With a forbidden gap of 1.75 eV, RbHgSbSe3 is a semiconductor.

The forbidden gap in MnSb2Se4 amounts to approximately 0.31 eV.